Values from experiment

When SrLaCuS3 (Pnma, 295 K) is measured, the unit cell is a = 8.175 Å, b = 4.073 Å, c = 16.047 Å. When NaIrF6 (R-3, powder) is measured, the unit cell is a = 5.37 Å, c = 14.7 Å.